What is the band gap of Ca3AlSb3? It is 0.65 eV.

KAgCdS2's band gap is approximately 1.92 eV.

What is the band gap of La5Ti2AgS5O7? It is 2.2 eV.

The conduction band of Ag2ZrF2(SeO3)2 lies 3.12 eV above its valence band.